ZnS0.5Te0.5
Band gap: 2.36 eV

La₅As₂S₉Cl₃
Band gap: 2.87 eV

As₄S₄
Band gap: 2.5 eV

SnS0.4Se1.6
Band gap: 1.41 eV